Bandgap
- PbGa4S7: 3.08 eV
- Ga0.995B0.005Se: 1.96 eV
- Co2MnGa: 0 eV
- In0.14Ga0.86Sb: 0.55 eV
- CdGaInS4: 2.58 eV
- GaLa3: 0 eV
- GaTe0.65Se0.35: 1.8 eV
- MnGa2Se4: 2.5 eV
- KGaSnS4: 2.1 eV
- AgGaO2 (β): 2.18 eV